Band gap
- La3In: 0 eV
- Sr2InSbO6: 4.2 eV
- In2Se3 (R3m): 1.35 eV
- Ga0.90In0.10Se: 1.92 eV
- LaRhIn5: 0 eV
- Ga0.4In1.6Se3: 2.04 eV